The forbidden gap of AlGe₂ is 0 eV, as it is metallic.

For Hf₂Ge, the forbidden gap is zero.